For BaFe4Sb12, the band gap is zero.

The band gap in BaZr0.96Fe0.04O3 amounts to around 3.4 eV.

The accepted value for the band gap of TlFeSe2 is about 0.68 eV.

For Fe2B, the band gap is zero.

E_g(FeTe2) = 0.92 eV.

FeSb2Te is a narrow-gap material. Its band gap is around 0.27 eV.